| Crystal | Band-gap energy (eV) |
|---|---|
| In0.821Ga0.179As | 0.54 |
| Ga0.2In0.8P | 1.54 |
| Li2In2GeS6 | 3.45 |
| In4S5 | 0.9 |
| Ga0.4In1.6Se3 | 2.04 |
| EuIr4In2Ge4 | 0.26 |